{"formula": "Na3AsS3 (P213)", "source": "experimental", "unit cell": "a = 8.566 Å, 22.45 Å³ per atom"}
{"formula": "Mn2.95Ga (P63/mmc)", "source": "experimental", "unit cell": "a = 5.405 Å, c = 4.35 Å"}
{"formula": "Co1.8MnGa1.2 (F-43m)", "source": "experimental", "unit cell": "a = 5.79 Å"}
{"formula": "SnH16C6SO4 (P-1, 150 K)", "source": "experimental", "unit cell": "9.75 Å³ per atom"}
{"formula": "Hf2Si (I4/mcm, powder)", "source": "experimental", "unit cell": "c = 5.21 Å"}
{"formula": "CrCoPt2 (P4/mmm)", "source": "experimental", "unit cell": "a = 3.819 Å, c = 3.746 Å, 13.66 Å³ per atom"}
{"formula": "Zn2GeO4 (Fd-3m)", "source": "experimental", "unit cell": "a = 8.354 Å"}
{"formula": "Ti2S (Pnnm)", "source": "experimental", "unit cell": "a = 11.35 Å, b = 14.06 Å, c = 3.32 Å, 14.72 Å³ per atom"}
{"formula": "Ce4B2N5 (C2/m)", "source": "experimental", "unit cell": "14.01 Å³ per atom"}
{"formula": "NH7WC3O2Cl6 (P21/c, 100 K)", "source": "experimental", "unit cell": "15.40 Å³ per atom"}
{"formula": "Co2TeO3Cl2 (P21/m)", "source": "experimental", "unit cell": "a = 5.047 Å, b = 6.633 Å, c = 8.345 Å"}
{"formula": "HPbClO (C2/m)", "source": "experimental", "unit cell": "a = 10.865 Å, b = 4.006 Å, c = 7.233 Å"}
{"formula": "C18H10Cl2O2S2 (P21/c, 130 K)", "source": "experimental", "unit cell": "a = 4.646 Å, b = 15.943 Å, c = 10.191 Å"}
{"formula": "LiAsSe2 (Fm-3m, 100 K)", "source": "experimental", "unit cell": "a = 5.557 Å"}
{"formula": "YNi4Ga (P6/mmm)", "source": "experimental", "unit cell": "a = 4.924 Å, c = 4.039 Å"}
{"formula": "Sr11Ti10O31 (I4/mmm, film, 50 nm)", "source": "experimental", "unit cell": "c = 82.95 Å"}
{"formula": "Cu2FeSiS4 (Pmn21, polycrystal)", "source": "experimental", "unit cell": "a = 7.421 Å, b = 6.417 Å, c = 6.141 Å"}
{"formula": "EuLaCuS3 (Pnma, powder)", "source": "experimental", "unit cell": "a = 8.137 Å, b = 4.059 Å, c = 15.984 Å"}
{"formula": "SrB4O7 (Pmn21)", "source": "experimental", "unit cell": "a = 10.711 Å, b = 4.427 Å, c = 4.235 Å, 8.37 Å³ per atom"}
{"formula": "CuPH5O5 (P21/c, 296 K)", "source": "experimental", "unit cell": "9.02 Å³ per atom"}
{"formula": "N2H10MnC10Cl4 (C2/c, 173 K)", "source": "experimental", "unit cell": "11.41 Å³ per atom"}
{"formula": "FePS3 (C2/m)", "source": "experimental", "unit cell": "a = 5.95 Å"}
{"formula": "WSi2 (I4/mmm)", "source": "experimental", "unit cell": "a = 3.211 Å"}
{"formula": "BiRhC8O8F12 (Pna21, 173 K)", "source": "experimental", "unit cell": "a = 9.771 Å, b = 12.399 Å, c = 13.032 Å, 13.16 Å³ per atom"}
{"formula": "KAu2 (P63/mmc)", "source": "experimental", "unit cell": "a = 5.623 Å, c = 9.791 Å, 22.34 Å³ per atom"}
{"formula": "Tb3.77CoMg1.23 (F-43m)", "source": "experimental", "unit cell": "a = 13.621 Å"}
{"formula": "Sm4MgOs (F-43m, powder)", "source": "experimental", "unit cell": "a = 13.866 Å"}
{"formula": "HfSb2 (Pnnm)", "source": "experimental", "unit cell": "a = 9.978 Å, b = 14.989 Å, c = 3.851 Å, 24.00 Å³ per atom"}
{"formula": "H20C3N4O10 (Fmm2)", "source": "experimental", "unit cell": "a = 7.192 Å, b = 15.891 Å, c = 10.491 Å, 8.10 Å³ per atom"}
{"formula": "NaNO3 (R-3c)", "source": "experimental", "unit cell": "a = 5.07 Å, c = 16.822 Å"}
{"formula": "LiCdCoF6 (P-31c, powder)", "source": "experimental", "unit cell": "c = 9.518 Å"}
{"formula": "Fe1.2Al0.8O3 (R-3c)", "source": "experimental", "unit cell": "a = 4.934 Å, c = 13.458 Å"}